The bandgap is 2.7 eV in Na₆Pb₃(PS₄)₄, against 1.7 eV in barium orthoplumbate (Ba₂PbO₄).

Another example is Pb0.93Sn0.07Te, with a bandgap of around 0.16 eV.

Pb₅Sb₄S₁₁ has a bandgap of 1.32 eV.